Table 9. Gap of some solids
Material	E_g (eV)
Cs2SnCl2.57Br3.43	3.51
CuTe2Cl	1.2
Cs2SnCl2.97Br3.03	3.59
cesium hexachlorostannate	3.9
Pr3WO6Cl3	3.34
Cs2In2Cl6	3.0
Ba0.999Eu0.001ClI	6.26
cesium nickel chloride (CsNiCl3)	3.51
BaBiClO2	3.71
potassium lead chloride	4.79